{"formula": "NaMnBi (P4/nmm, powder): Approximate antiferromagnetically ordered moment per Mn atom (the moment itself, not a change) in quenched NaMnBi with about 14% Bi vacancies (Na0.82MnBi0.86, also Na-deficient). It is the same as in furnace-cooled Na0.92MnBi, with no measured Bi deficiency, so the vacancies leave its size unchanged", "source": "measured", "value [muB per Mn]": 4.5}